Measurements on KTaO3 (Pm-3m, 300 K) yield a highest zone-centre phonon of 546 cm⁻¹.

By experiment, one obtains for TbVO4 (I41/amd) a highest zone-centre phonon of 882 cm⁻¹.

By experiment, one obtains for K2SiH6 (Fm-3m, powder) a highest zone-centre phonon of 1739 cm⁻¹.

By experiment, one obtains for HfO2 (P21/c) a highest zone-centre phonon of 773 cm⁻¹.